compound, source, NQR frequency [MHz]
"LiFeAs (P4/nmm, for ⁷⁵As, at 20 K, by nuclear quadrupole resonance, on a powder, for As)", lab-measured, 21.12
"Sb (R-3m, for ¹²¹Sb, at room temperature, by pulsed nuclear quadrupole resonance, on a powder, for Sb)", lab-measured, 21.51
"CsPbBr3 (Pnma, for ⁷⁹Br, the higher of two lines, at room temperature, by nuclear quadrupole resonance, on a powder, for Br)", lab-measured, 68.06
"As2S3 (P21/c, the higher of two lines of ⁷⁵As, at room temperature, by spin-echo nuclear quadrupole resonance, on a coarse powder, for As)", lab-measured, 71.94